Band gap
- Ti6Sn5: 0 eV
- Cu2ZnSn0.1Ge0.9S4: 2.2 eV
- CsGaSnS4: 3.02 eV
- La2SnSe5: 1.65 eV
- Sn2S3: 1.1 eV
- Ag2BaSnSe4: 1.42 eV
- SnS2: 2.2 eV
- SnS0.83Se1.17: 1.53 eV
- CsSnI2Br: 1.4 eV
- NaSnAs: 0.65 eV